Li₂HfTeO₆ is characterized by a band gap of around 3.98 eV. Take the band gap of Li₂CO₃ to be around 7.5 eV.